Table 5. Forbidden gap of some solids
Material	$E_g$ (eV)
BaZrN2	1.97
NH4Be2BO3F2	8.12
Nb2N	0
Li0.9Zn0.1Ge1.9Ga0.1N3	3.72